Reported measurements

compound, source, electron affinity [eV]
InSb (F-43m), measured, 4.59
"C (Fd-3m, surface, (111) face, diamond, (2x1) reconstructed)", measured, 0.68